Band gap
- chromium(III) bromide (CrBr3): 1.48 eV
- caesium bromide: 7.3 eV
- Cs3Bi0.4Sb1.6Br9: 2.47 eV
- Rb2CuCl2Br2: 1.88 eV